Table 6. Band gap of some solids
Material	E_g (eV)
Rb₂Ag₂GeSe₄	1.83
Cu2.10Zn1.02Ge0.77Si0.20Se4	1.41
Ga0.997B0.003Se	1.96
TlInGe₂Se₆	2.38